Table 1. Band gap of some solids
Material	$E_g$ (eV)
P2Pd3S8	2.12
PdCoO2	0
Pd3P	0
PuPd3	0